## Ir0.75Ru0.25 (Fm-3m)
Measured results
bulk modulus: 332 GPa